CuGa0.25In0.75Se2 is characterized by a band gap of 1.13 eV.

With a band gap of 0.94 eV, copper cadmium tin selenide (Cu2CdSnSe4) is a semiconductor.

Cuprous thiocyanate (CuSCN) (E_g = 3.5 eV) is a wide-gap material.

The band gap in ScCuS2 amounts to 2.05 eV.

LaCu6 has a band gap of 0 eV. It is a metal.

The band gap in Nb8Cu2O21 amounts to 1.65 eV.

Another example is cuprous nitride (Cu3N), with a band gap of 1.75 eV.

What is the band gap of Al2Cu? It has none, as it is a metal.

Lanthanum copper oxytelluride (LaCuOTe) possesses a band gap of about 2.31 eV.

For Cu0.59Ga0.575Ge0.42S2, the band gap is 2.41 eV.